Table 3. Bandgap of some solids
Material	Eg (eV)
MoBe12	0
TaBe12	0
ReBe22	0
Cd0.99Be0.01Te	1.53